Band gap
- Zn2In2S5: 2.62 eV
- AgZnPS4: 2.76 eV
- ZnS0.5Te0.5: 2.36 eV
- ZnSnP2 (chalcopyrite): 1.66 eV
- NaLiZnS2: 3.41 eV
- Cu2ZnSn0.3Ge0.7S4: 1.98 eV